Experimental results

| composition | unit cell, experimental |
|---|---|
| La3Ni2B2N3 (I4/mmm) | a = 3.729 Å, c = 20.562 Å, 14.30 Å³ per atom |
| Ca2MnWO6 (P21/c, powder, 295 K) | a = 5.469 Å, b = 5.65 Å |
| GaCuP2Cl4 (Ccce, 100 K) | a = 11.065 Å, b = 11.421 Å, c = 12.466 Å, 24.62 Å³ per atom |
| CeAsO4F (Pnma, 120 K) | a = 8.657 Å, b = 7.051 Å, c = 6.573 Å, 14.33 Å³ per atom |
| AuSe (P63/mmc) | a = 4.12 Å, c = 5.39 Å, 19.81 Å³ per atom |
| La2Si2O7 (P41) | a = 6.838 Å, c = 24.736 Å |
| HfAl2Zn (Pm-3m) | a = 4.045 Å |
| BaP6H16N4O18 (P31c, 295 K) | a = 11.194 Å, c = 8.939 Å, 10.78 Å³ per atom |
| Sr6BP5O20 (I-4c2, 298 K) | a = 9.784 Å, c = 19.013 Å, 14.22 Å³ per atom |
| Ta0.782Hf0.202Nb0.007Ti0.005Zr0.004C0.925 (Fm-3m) | a = 4.482 Å |
| LaSe (Fm-3m) | a = 6.048 Å, 27.65 Å³ per atom |
| LaP2 (Cc) | 22.77 Å³ per atom |
| Co1.73Fe1.27O4 (Fd-3m) | a = 8.286 Å |
| CsAlCl4 (Pnma) | a = 11.641 Å, b = 7.116 Å, c = 9.373 Å, 32.35 Å³ per atom |
| TbGa2 (P6/mmm) | a = 4.18 Å, c = 4.015 Å, 20.25 Å³ per atom |
| VTe2 (P-3m1, film, 1 layer) | a = 3.6 Å |
| C7H11NO5 (P-1, 295 K) | 9.05 Å³ per atom |
| H5C6SN3 (Pccn, 293 K) | a = 12.935 Å, b = 21.785 Å, c = 4.792 Å, 11.25 Å³ per atom |
| Zr0.5Nb0.5N (Fm-3m) | a = 4.49 Å |
| NaAlSi2O6 (C2/c, 268 K) | 10.05 Å³ per atom |
| ZrNiH (Cmcm) | a = 3.367 Å, b = 10.313 Å, c = 4.063 Å, 11.76 Å³ per atom |
| Ba3TaGa3Si2O14 (P321, 298 K) | a = 8.515 Å, c = 5.192 Å, 14.17 Å³ per atom |
| C27H29Si (P-1, 90 K) | 9.40 Å³ per atom |
| NaSi0.5Ge0.5 (C2/c) | a = 12.21 Å, b = 6.62 Å, c = 11.22 Å |